{"formula": "ScFe2 (P63/mmc, powder)", "source": "experimental", "unit cell": "a = 4.954 Å, c = 8.104 Å"}
{"formula": "Nd0.8Gd0.2AlO3 (Pnma, 295 K)", "source": "experimental", "unit cell": "b = 7.486 Å"}
{"formula": "C5H12NO2 (C2/m, 298 K)", "source": "experimental", "unit cell": "9.15 Å³ per atom"}
{"formula": "BaMo(PO4)2 (C2/m)", "source": "experimental", "unit cell": "a = 8.211 Å, b = 5.276 Å, c = 7.816 Å"}
{"formula": "YVO4 (I41/amd)", "source": "experimental", "unit cell": "a = 7.12 Å, c = 6.289 Å, 13.28 Å³ per atom"}
{"formula": "Cd0.95Ag0.05 (P63/mmc)", "source": "experimental", "unit cell": "a = 2.991 Å, c = 5.474 Å"}
{"formula": "SnH6C2S (P41212, 298 K)", "source": "experimental", "unit cell": "a = 9.725 Å, c = 17.387 Å, 13.70 Å³ per atom"}
{"formula": "Ho2Sn2O7 (Fd-3m, powder)", "source": "experimental", "unit cell": "a = 10.37 Å"}
{"formula": "Ti2.988Sn0.996Fe0.02 (Pm-3n)", "source": "experimental", "unit cell": "a = 5.24 Å"}
{"formula": "Ba11Sb10 (Immm)", "source": "experimental", "unit cell": "a = 12.653 Å, b = 13.161 Å, c = 19.472 Å, 38.60 Å³ per atom"}
{"formula": "Lu0.1Y0.9VO4 (I41/amd, 295 K)", "source": "experimental", "unit cell": "c = 6.283 Å"}
{"formula": "LaMgTl (P-62m)", "source": "experimental", "unit cell": "a = 7.813 Å, c = 4.778 Å"}
{"formula": "Mg3BH3O3F3 (P63/m)", "source": "experimental", "unit cell": "a = 8.861 Å, c = 3.102 Å, 8.11 Å³ per atom"}
{"formula": "CaB5H3O10 (P21/c)", "source": "experimental", "unit cell": "9.61 Å³ per atom"}
{"formula": "Pu2Te4Cl2O11 (P-1, 100 K)", "source": "experimental", "unit cell": "18.07 Å³ per atom"}
{"formula": "PH3O4 (P21/c, 295 K)", "source": "experimental", "unit cell": "9.77 Å³ per atom"}
{"formula": "KBaPO4 (Pnma)", "source": "experimental", "unit cell": "a = 7.709 Å, b = 5.663 Å, c = 9.972 Å, 15.55 Å³ per atom"}
{"formula": "CeB2Ir2 (Fddd)", "source": "experimental", "unit cell": "a = 6.019 Å, b = 9.379 Å, c = 10.645 Å, 15.02 Å³ per atom"}
{"formula": "YHTe (P-6m2)", "source": "experimental", "unit cell": "a = 4.01 Å"}
{"formula": "Zn2V2O7 (C2/c, powder)", "source": "experimental", "unit cell": "a = 7.434 Å, b = 8.325 Å, c = 10.095 Å"}
{"formula": "CaBi2 (Cmcm, powder, ZrSi2-type orthorhombic, Cmcm setting, 273 K)", "source": "experimental", "unit cell": "a = 4.721 Å, c = 4.619 Å"}
{"formula": "NaBH4 (Fm-3m, 200 K)", "source": "experimental", "unit cell": "a = 6.131 Å"}
{"formula": "Pr2NiO4 (Cmce)", "source": "experimental", "unit cell": "a = 5.404 Å, b = 12.22 Å, c = 5.578 Å, 13.16 Å³ per atom"}
{"formula": "ScAlCu2 (Fm-3m)", "source": "experimental", "unit cell": "a = 6.199 Å"}